Laboratory data

C12H10AgN3O5 (C2, 198 K) by measurement -> unit cell 10.73 Å³ per atom
Mn2SnW (Fm-3m) by measurement -> unit cell a = 6.317 Å, 15.75 Å³ per atom
Ba3NaRu2O9 (Cmcm, 173 K) by measurement -> unit cell a = 11.728 Å, b = 20.354 Å, c = 14.486 Å, 14.41 Å³ per atom
ScCuGe (P-62m, powder) by measurement -> unit cell a = 6.518 Å
Mn2.96Sn1.04 (P63/mmc, film, 20 nm, (0001) face) by measurement -> unit cell a = 5.694 Å, c = 4.532 Å
LaSF (P4/nmm, powder) by measurement -> unit cell a = 4.042 Å, c = 6.96 Å
CeAuSb (P63/mmc, powder, YPtAs-type hexagonal, 298 K) by measurement -> unit cell a = 4.614 Å, c = 16.635 Å
Sm2Ti2O7 (Fd-3m, powder, cubic pyrochlore) by measurement -> unit cell a = 10.227 Å
Gd10RuAl3 (P63/mmc) by measurement -> unit cell a = 9.59 Å, c = 9.65 Å
Ba3InS4Cl (I4/mcm, 296 K) by measurement -> unit cell a = 8.361 Å, c = 14.381 Å, 27.93 Å³ per atom
Cs6MnTe4 (P63mc) by measurement -> unit cell a = 11.677 Å, c = 8.97 Å
CrVO4 (Cmcm, powder, orthorhombic CrVO4-type (phase III), 300 K) by measurement -> unit cell a = 5.568 Å, b = 8.208 Å, c = 5.977 Å
Cs3Nb2S11 (P21/c) by measurement -> unit cell 29.50 Å³ per atom
EuPt4Ge12 (Im-3, powder, 295 K) by measurement -> unit cell a = 8.643 Å
GdCuSeO (P4/nmm) by measurement -> unit cell c = 8.743 Å
Co1.48Mn1.52Ga (F-43m) by measurement -> unit cell a = 5.817 Å
MnH5C3O3 (P21/c, 120 K) by measurement -> unit cell 9.61 Å³ per atom
CuH4C3IN (P-1, 298 K) by measurement -> unit cell 13.30 Å³ per atom
CoBi3 (Pnma) by measurement -> unit cell a = 8.846 Å, b = 4.07 Å, c = 11.56 Å
TiGe1.931Al0.069 (Fddd) by measurement -> unit cell a = 8.608 Å, b = 5.031 Å, c = 8.8 Å
InGa5As6 (F-43m) by measurement -> unit cell a = 5.72 Å
VO2 (P21/c) by measurement -> unit cell 9.84 Å³ per atom
Yb3Ga4Ge6 (C2/m) by measurement -> unit cell 21.07 Å³ per atom
Te2SO7 (Pmn21) by measurement -> unit cell a = 8.911 Å, b = 6.879 Å, c = 4.676 Å, 14.33 Å³ per atom
Mn3Cu0.5In0.5N0.83 (Pm-3m, 10 K) by measurement -> unit cell a = 3.948 Å
C8H5Fe2O6S2 (P-1, 293 K) by measurement -> unit cell 14.74 Å³ per atom
YSe (Fm-3m) by measurement -> unit cell a = 5.703 Å, 23.19 Å³ per atom
C13H14CdClN5O2 (Cc, 273 K) by measurement -> unit cell 10.70 Å³ per atom
Lu2Ga3Co (P63/mmc) by measurement -> unit cell a = 8.659 Å, c = 6.823 Å, 18.46 Å³ per atom
NaLaSiSe4 (P21/c, 298 K) by measurement -> unit cell a = 9.813 Å
CeB6 (Pm-3m, 300 K) by measurement -> unit cell a = 4.139 Å
TmRh2Si2 (I4/mmm) by measurement -> unit cell a = 4.01 Å, c = 9.85 Å